The band gap is 1.21 eV for TlInSe₂, 1.3 eV for Tl₂SnSe₃, 1.42 eV for CuGaSnSe₄, 1.92 eV for Ba₂InSbSe₅, 1.0 eV for IrSe₂ and 2.03 eV for Li₂MnSnSe₄.